Li₃GaN₂ is a wide-gap material. Its band gap is approximately 4.15 eV. Li0.8Zn0.2Ge1.8Ga0.2N3 has a band gap of 3.54 eV.